Gap
- InSb2S4Cl: 1.8 eV
- Rb2Gd4Cu4S9: 1.94 eV
- InCuSnS4: 1.52 eV
- Cu0.665Ga0.635Ge0.36S2: 2.28 eV
- Al2Ag2Bi2S3Cl8: 2.2 eV
- CsGaS3: 2.78 eV